For Ba3In2O6, the band gap is 2.8 eV. Another example is Ga0.85In0.15Se, with a band gap of 1.89 eV. Ag2In2GeSe6 exhibits a band gap of approximately 1.55 eV. Ga0.2In1.8Se3 (Eg = 1.98 eV) is a semiconductor. CeIn3 has a band gap of 0 eV. It is a metal. For silver indium oxide (AgInO2), Eg = 1.92 eV. For CuIn5Se8, the band gap is around 1.32 eV. HgGaInS4 is a semiconductor whose band gap is around 2.41 eV. Barium indium oxide (Ba2In2O5) is characterized by a band gap of 2.94 eV. The conduction band of cadmium indium sulfide lies around 2.28 eV above its valence band.